Rb3BS3 (P21/c) | lab-measured | unit cell 29.7 Å³ per atom
NpCuSe2 (P21/c, 100 K) | lab-measured | unit cell a = 6.68 Å, b = 7.44 Å, c = 7.11 Å